The conduction band of Yb(MnSb)₂ lies 0.4 eV above its valence band. LuMnO₃ has a 1.1 eV bandgap. For MnTe, Eg = 1.3 eV. LaMnPO is a semiconductor with a bandgap of 1.0 eV. MnGeN₂ is a semiconductor whose bandgap is about 2.5 eV. The bandgap of Mg0.457Mn0.543SiN2 is 3.6 eV.